Cd0.245Hg0.755Te is characterized by a bandgap of about 0.14 eV. Cs₂CdGe₃Se₈ is a semiconductor whose bandgap is 2.49 eV. Take the bandgap of Cd₄SiS₆ to be around 2.75 eV. The valence and conduction bands of CdTl₂Se₄ are separated by 0.84 eV. Cd(LuS₂)₂ is known to have a bandgap of 2.5 eV. Hg0.8Cd0.2Te is characterized by a bandgap of around 0.17 eV.